Sr(ZnSb)2 is a narrow-gap material whose band gap is approximately 0.27 eV.

What is the band gap of Sr2CaWO6? It is about 3.6 eV.

Sr2ZnGe2O7 is known to have a band gap of around 4.31 eV.

Sr2YTaO6 (Eg = 4.7 eV) is a wide-gap material.